SrAlSi is a metal (E_g = 0 eV). What is the band gap of Ba8Al2IrO14? It is 0.7 eV. Zirconium dialuminide has no band gap: it is a metal. Ti4AlN3 has a band gap of 0 eV. It is a metal. KAg3Se2 has a band gap of approximately 1.0 eV. The conduction band of silver aluminium oxide lies about 2.95 eV above its valence band. Silver indium oxide (AgInO2) exhibits a band gap of approximately 1.92 eV. How wide is the band gap in silver(I) chloride? It's 3.2 eV. AgBr0.75I0.25 exhibits a band gap of about 2.45 eV. Take the band gap of AgTlS2 to be approximately 1.1 eV.